Gap
- H₄Pb₃C₄Br₄O₄: 3.71 eV
- HgBr₂: 3.6 eV
- Cs3Bi2Br4.44I4.56: 2.13 eV
- BiSBr: 1.88 eV
- Pb₃Se₂Br₂: 1.48 eV
- Cs2Sn0.25Ti0.75Br6: 1.81 eV
- CuAlBr₄: 4.39 eV
- SbSBr: 2.22 eV
- Cs₂AgTlBr₆: 0.95 eV
- BiSeBr: 1.5 eV